ZrTe5 is a narrow-gap material. Its gap is 0.07 eV.

For LaZrO2N, the gap is about 2.8 eV.

ZrNi2Sn is metallic, so its gap is 0 eV.

Zr3Sn is a metallic conductor, and has no gap.

It takes around 1.97 eV to lift an electron across the gap of BaZrN2.

ZrIrSb is a semiconductor. Its gap is around 1.9 eV.